Some typical values of the bandgap are 1.7 eV for Cu2ZnSn0.5Si0.5S4 and 0 eV for SnTaS2.